Take the gap of Ga1.8In0.2O3 to be approximately 4.36 eV.

The gap of yttrium orthoniobate (YNbO4) is approximately 4.4 eV.

Urania has a 2.1 eV gap.

What is the gap of strontium yttrate? It is about 6.1 eV.

Take the gap of Bi5O7I to be around 2.59 eV.

La3Ni4P4O2 has no gap: it is a metal.